Q: What melting point has been measured for C4H6O2 (P21/c)?
A: 287 K.

Task: give the experimental result for AgGaTe2 (I-42d).
Answer: melting point 999 K

Task: give the experimental result for BaHgGeSe4 (Ama2).
Answer: melting point 1005 K

Q: What melting point has been measured for BHO2 (P21/c)?
A: 474 K.

Task: give the experimental result for Pr2O3 (Im-3m).
Answer: melting point 2573 K

Q: What melting point has been measured for RbHg2 (Imma)?
A: 530 K.

Task: give the experimental result for BiTeBr (P3m1).
Answer: melting point 799 K

Task: give the experimental result for Mn (Im-3m).
Answer: melting point 1519 K

Q: What melting point has been measured for K2CO3 (P63/mmc)?
A: 1164 K.

Task: give the experimental result for NbPd3 (Fm-3m).
Answer: melting point 1898 K

Task: give the experimental result for MgCl2 (R-3m).
Answer: melting point 987.1 K

Q: What melting point has been measured for GdTe (Fm-3m)?
A: 2098 K.